Measured properties

[measured] InSb (F-43m, powder): Approximate pressure at which zinc blende InSb transforms, on compression at room temperature, to a mixture of site-ordered orthorhombic InSb-II and a beta-tin-type phase, which then becomes nearly single-phase InSb-II (one of two observed paths; an observed onset, not an equilibrium pressure): value = 2.1 GPa
[measured] LaP (Fm-3m, powder, NaCl type (B1) to distorted CsCl type (B2)): B1 to distorted B2 transition, earlier experiment: value = 24 GPa